The valence and conduction bands of Cs2TiAg2S4 are separated by 2.44 eV.

PtS2's band gap is about 0.95 eV.